Some typical values of the bandgap are 1.06 eV for GeAs2, 0.65 eV for NaSnAs, 2.2 eV for AgCdAsS3 and 0 eV for La4As3.